Take the band gap of CsAgCdS2 to be around 2.42 eV. Co3Sn2S2 is a metallic conductor, and has no band gap. SnS1.62Se0.38 exhibits a band gap of 1.79 eV. BaPS3 has a 4.3 eV band gap.